Consider Na₂CuSbS₃, which has an energy gap of 1.8 eV. The valence and conduction bands of sodium molybdate are separated by around 4.57 eV. Consider sodium bromide (NaBr), which has an energy gap of 7.5 eV. NaCu₅S₃ is known to have an energy gap of approximately 0.49 eV. For Na0.75Cu0.25In5S8, $E_g$ = 1.85 eV. MnAs₃H₄S₆N possesses an energy gap of 2.08 eV. Magnesium silicon nitride (MgSiN₂) is characterized by an energy gap of 5.6 eV. How wide is the energy gap in CsHgNCl₂O₃? It's approximately 3.1 eV. The energy gap of Zn₃WN₄ is about 4.0 eV. Ti₂AlN is a metallic conductor, and has no energy gap.